Ge0.825Sn0.175's band gap is 0.38 eV. Ba3GeO has a 0.58 eV band gap. Li2EuGeS4 is a semiconductor whose band gap is 2.54 eV. The band gap of Ca2Ge7O16 is about 5.5 eV. $E_g$(ZnEuGeS4) = 2.26 eV. For Li2PbGeS4, the band gap is 2.41 eV. Li2Mg2Ge2S6 exhibits a band gap of around 3.18 eV. Si0.046Ge0.945Sn0.009 ($E_g$ = 0.7 eV) is a semiconductor. For Ag2GeS3, the band gap is around 1.98 eV. Ge0.8Si0.2's band gap is around 0.86 eV.